$E_g$(CsCdTbSe3) = 2.67 eV.

Ta2Re3 is a metal, with no band gap.

The valence and conduction bands of LiNb0.55Ta0.45O3 are separated by 3.97 eV.

For (TaSe4)2I, the band gap is around 0.26 eV.

For Na2Ta4O11, the band gap is 4.3 eV.

Another example is LaTaO2N, with a band gap of 1.9 eV.